Table 4. Band-gap energy of some solids
Material	$E_g$ (eV)
Cr	0
Cr3Os	0
CeCrGe3	0
CrPS4 (C2)	2.0
CsPbBr1.8Cl1.2	2.53
CsNiCl3	3.51
CsAgSe4	1.63
CsCdYSe3	2.54
CsNbWO6	3.5
CsTe2O6	1.36